Reported measurements

| formula | value [°C/MPa], measured |
|---|---|
| SiO2 (P6222): Initial slope with hydrostatic pressure of the displacive alpha-beta quartz transition temperature, below which beta-quartz distorts to alpha-quartz. Positive means pressure raises the transition and destabilises beta-quartz. Linear term of a quadratic fit up to about 1100 MPa, starting from 574.3 °C at zero pressure | 0.2559 |